Laboratory data

According to lab measurements, TlSe (I4/mcm) has a hole mass of 0.86 m_e.